TlTaS3
Band gap: 0.78 eV

NbS3 (P21/m)
Band gap: 0.38 eV